formula & method & unit cell \\
\hline
DyCrO4 (I41/amd) & experiment & a = 7.143 Å, c = 6.274 Å, 13.34 Å³ per atom \\
Dy2O2CN2 (P-3m1, powder) & experiment & c = 8.185 Å \\